The valence and conduction bands of Ca2PbO4 are separated by about 2.94 eV. Cu2O is characterized by a gap of 2.1 eV. C18H10Cl2O2S2 (Eg = 2.08 eV) is a semiconductor. La2Co2Se2O3 (Eg = 1.4 eV) is a semiconductor. PdCrO2 is a metallic conductor, and has no gap. Ba3Sc2Ag2Se2O5 has a gap of 2.58 eV. Take the gap of Gd4O4Se3 to be 1.46 eV. What is the gap of Y0.667Cu3Ti4O12? It is approximately 1.8 eV. Ti0.99Cu0.01O2 is a wide-gap material. Its gap is about 3.08 eV. The conduction band of La3TaO7 lies about 4.6 eV above its valence band.